HgBr2 is a wide-gap material whose band gap is approximately 3.6 eV.

HgCr2S4 exhibits a band gap of 1.4 eV.

The band gap of Hg2Nb2O7 is 1.8 eV.

The band gap in HgI amounts to approximately 2.37 eV.

Take the band gap of Hg3Te2Cl2 to be about 2.63 eV.

What is the band gap of HgCl2? It is 4.4 eV.

Hg5Tl7 has no band gap: it is a metal.

The band gap of PbHg3Ti4O12 is about 2.12 eV.

For HgCr2Se4, the band gap is approximately 0.84 eV.

Hg3S2Cl2 has a 2.56 eV band gap.